Cs3Sb0.96Bi1.04Cl9
Band gap: 2.83 eV

CsPbBr2.4Cl0.6
Band gap: 2.41 eV